KAgCdS2 is characterized by an energy gap of 1.92 eV. What is the energy gap of silver metagermanate (Ag2GeO3)? It is around 1.8 eV. What is the energy gap of magnesium silver antimonide (MgAgSb)? It is around 0.16 eV. $E_g$(silver(I) periodate) = 1.69 eV. Ba3In2Ag2Se2O5 exhibits an energy gap of 1.44 eV. AgAlP2Se6's energy gap is 2.42 eV.